Some typical values of the band gap are 0 eV for MgAlB4, 0 eV for NpAl2, 0.7 eV for Sr3AlSb3 and 0 eV for YbFe2Al10.